Bandgap
- Mo2Ti2AlC3: 0 eV
- V6C5: 0 eV
- dilanthanum tricarbide (La2C3): 0 eV
- K2HC3N3O3: 4.94 eV
- C14H8S2: 3.25 eV
- LaPd2B2C: 0 eV